Forbidden gap
- calcium monosulfide (CaS): 4.4 eV
- CaHg5: 0 eV
- calcium pyrovanadate: 2.67 eV
- CaBi2: 0 eV
- CaNi3: 0 eV
- calcium (Ca): 0 eV
- calcium indium sulfide (CaIn2S4): 1.98 eV
- ZnCaOS: 3.7 eV
- Pb0.4Ca0.3Sr0.3MoO4: 3.4 eV
- tricalcium tungstate: 3.6 eV